| Crystal | Bandgap (eV) |
|---|---|
| Li3TaO4 | 4.65 |
| Li2O2 | 3.0 |